What is the bandgap of Tb2Mo3Si4? It has none, as it is a metal.

SrTb2S4 (Eg = 2.88 eV) is a semiconductor.

GaTaO4 has a 4.61 eV bandgap.

Na2Ta4O11 is known to have a bandgap of about 4.3 eV.

Cd2Ta2O7's bandgap is about 3.35 eV.

KTa0.5Nb0.5O3 has a 3.6 eV bandgap.